Table 5. Forbidden gap of some solids
Material	Eg (eV)
RuS1.92	1.29
TaSSe	0
LaSF	2.8
Cs2Hg3S4	2.81
MoWS4	1.4
PbS3Ta	0